Eu(CdP)2 has a band gap of about 1.23 eV. TlSbP2Se6 is a semiconductor. Its band gap is 1.68 eV.